Some typical values of the band-gap energy are 1.3 eV for iodine (I), 1.86 eV for Bi₂ClIO₂, 2.4 eV for Pb0.9Cd0.1I2, 1.3 eV for cesium platinum iodide (Cs₂PtI₆), 1.76 eV for BiOBr0.375I0.625, 3.0 eV for AgI (wurtzite), 1.63 eV for bismuth thioiodide (BiSI), 1.33 eV for rubidium hexaiodoplatinate, 0.14 eV for bismuth monoiodide and 1.34 eV for Sb0.4Bi0.6SeI.